copper thiochromite
Gap: 0 eV

copper(I) tetrabromoaluminate
Gap: 4.39 eV

Cu₆Sn₅
Gap: 0 eV

MgCu₂
Gap: 0 eV

RbCu₂VS₄
Gap: 1.45 eV

cuprous iodide (CuI)
Gap: 3.0 eV